The gap is 0 eV for V3AsN, 3.55 eV for Ca3V2O8, 0 eV for V3Re, 1.8 eV for BiMnVO5, 0 eV for V3In and 4.24 eV for ScV0.1P0.9O4.